E_g(barium tin oxide (BaSnO3)) = 3.1 eV.

LuPd2Sn is a metallic conductor, and has no band gap.

ZnSnP2 (chalcopyrite) is known to have a band gap of about 1.66 eV.

The band gap of Mn3Sn is 0 eV, as it is metallic.